Reported measurements

## Ti5Sb3 (Pnma)
Measured results
unit cell: a = 10.217 Å, b = 8.328 Å, c = 7.146 Å, 19.00 Å³ per atom

## C2S2O (P21/c, 293 K)
Measured results
unit cell: 17.27 Å³ per atom

## Rh0.48Ir0.52Te1.63 (P-3m1, 300 K)
Measured results
unit cell: a = 3.931 Å, c = 5.403 Å

## BaSn2S5 (Pccn, 293 K)
Measured results
unit cell: a = 6.674 Å, b = 10.607 Å, c = 11.394 Å, 25.21 Å³ per atom

## MgCrF6 (R-3)
Measured results
unit cell: a = 5.091 Å, c = 13.143 Å, 12.29 Å³ per atom

## InPd5P (P4/mmm, powder)
Measured results
unit cell: a = 3.93 Å, c = 6.927 Å

## V2Ni3O8 (Cmce, 299 K)
Measured results
unit cell: a = 5.934 Å, b = 11.383 Å, c = 8.238 Å, 10.70 Å³ per atom

## NaMgF3 (Pnma, 200 K)
Measured results
unit cell: a = 5.484 Å, b = 7.651 Å, c = 5.345 Å, 11.21 Å³ per atom

## CeZnPt (Pnma)
Measured results
unit cell: a = 7.069 Å, b = 4.351 Å, c = 8.097 Å

## YPdBi (F-43m, powder, half-Heusler C1b)
Measured results
unit cell: a = 6.638 Å

## Bi2Te3 (R-3m)
Measured results
unit cell: a = 4.386 Å, c = 30.497 Å, 33.87 Å³ per atom

## SmSeF (P4/nmm, powder)
Measured results
unit cell: a = 3.97 Å

## K3NaW2O8 (C2/c, 293 K)
Measured results
unit cell: 17.39 Å³ per atom

## CsMgGaF6 (Fd-3m)
Measured results
unit cell: a = 10.216 Å

## AlPO4 (C2221, powder)
Measured results
unit cell: a = 7.084 Å, b = 7.082 Å, c = 6.999 Å

## C20H14N2O2S4 (P21/c, 298 K)
Measured results
unit cell: b = 4.977 Å